The gap is 2.39 eV for chromium orthoniobate (CrNbO4), 2.06 eV for Cs2SnP2Se6, 4.15 eV for CsPbCO3F and 2.44 eV for Cs2Sn2S6.